$E_g$(KCeSiS₄) = 2.68 eV.

CeNi₉Si₄ is a metal, with no bandgap.